Consider HgI₂ (tetragonal), which has an energy gap of approximately 2.13 eV.

Hg₂TeBr₃ exhibits an energy gap of about 2.03 eV.

K₂HgSnSe₄ is characterized by an energy gap of 2.01 eV.

What is the energy gap of YHg₃? It has none, as it is a metal.